Consider TlGaSe2, which has a band gap of 1.93 eV.

For Ga1.8In0.2O3, the band gap is 4.36 eV.

Take the band gap of Cu0.635Ga0.62Ge0.375S2 to be 2.29 eV.

For GaSe0.32Te0.68, $E_g$ = 1.77 eV.

$E_g$(LiGaS2) = 4.15 eV.

GaInP2 has a band gap of 1.9 eV.